For Mg3Sb1.2Bi0.8, the band gap is 0.24 eV. Ti3Bi is metallic, so its band gap is 0 eV.